Laboratory data

CaMn(SiO3)2 (C2/c) | lab-measured | bulk modulus 97 GPa
Fe2.98O4 (Fd-3m, 99.5% dense) | lab-measured | bulk modulus 173 GPa
NiCO3 (R-3c, powder, calcite structure, 300 K) | lab-measured | bulk modulus 131 GPa
FeB (Pnma, powder) | lab-measured | bulk modulus 248 GPa
Cu (Fm-3m) | lab-measured | bulk modulus 137 GPa
Bi1.6Sb0.4Te3 (R-3m) | lab-measured | bulk modulus 39 GPa
TlBiSe2 (R-3m, powder) | lab-measured | bulk modulus 35 GPa
RbI (Fm-3m, 295 K) | lab-measured | bulk modulus 11 GPa
EuNiGe3 (I4mm) | lab-measured | bulk modulus 79 GPa
Pd (Fm-3m, 0 K) | lab-measured | bulk modulus 195 GPa
Co3C (Pnma) | lab-measured | bulk modulus 237 GPa
CoS2 (Pa-3) | lab-measured | bulk modulus 94 GPa
CaMn7O12 (R-3, rhombohedral quadruple perovskite, 300 K) | lab-measured | bulk modulus 190 GPa
LaRu4Sb12 (Im-3) | lab-measured | bulk modulus 98 GPa
ZnO (Fm-3m, powder, 300 K) | lab-measured | bulk modulus 202 GPa